| Material | E_g (eV) |
|---|---|
| barium metaniobate | 3.77 |
| iron orthoniobate (FeNbO4) | 2.05 |
| SbNbO4 | 3.1 |
| Rb7NbAs4 | 1.8 |
| Nb8Cu2O21 | 1.65 |
| La3NbO7 | 3.9 |